Measured properties

Measurements on ScF3 (Pm-3m, 300 K) yield a unit cell of a = 4.016 Å.

By experiment, one obtains for Ca2Ru2O7 (Fd-3m, cubic pyrochlore, 300 K) a unit cell of a = 10.197 Å.

By experiment, one obtains for Cu3Mo2O9 (Pnma, orthorhombic Pnma, 300 K) a unit cell of a = 7.679 Å, b = 6.873 Å, c = 14.622 Å.

Measurements on CuCrO2 (R-3m, 3-layer polytype, powder) yield a unit cell of a = 2.974 Å.

Measurements on Co2HfGa (Fm-3m) yield a unit cell of a = 6.032 Å.

By experiment, one obtains for VFeSb (F-43m, powder) a unit cell of a = 5.82 Å.

Measurements on BaCo2(PO4)2 (R-3, 298 K) yield a unit cell of a = 4.855 Å, c = 23.216 Å.

Measurements on C6H7ClN (P-1, 120 K) yield a unit cell of 9.91 Å³ per atom.

By experiment, one obtains for KMgF3 (Pm-3m) a unit cell of a = 3.99 Å, 12.70 Å³ per atom.

By experiment, one obtains for MnPb2O4 (P-421c) a unit cell of a = 12.773 Å, c = 5.142 Å, 14.98 Å³ per atom.

Measurements on Mn2InC10IO10 (P-1) yield a unit cell of 17.42 Å³ per atom.

By experiment, one obtains for Tl6TeO6 (R-3) a unit cell of a = 9.572 Å, c = 9.349 Å, 19.02 Å³ per atom.

Measurements on BaLa2BeO5 (P21/c) yield a unit cell of 14.01 Å³ per atom.

By experiment, one obtains for FeH16Ru2C6Cl6O14 (P-1, 150 K) a unit cell of 13.17 Å³ per atom.

By experiment, one obtains for C3H6O3N2 (P21/c, 294 K) a unit cell of 10.03 Å³ per atom.

Measurements on TbN (Fm-3m, powder) yield a unit cell of a = 4.93 Å.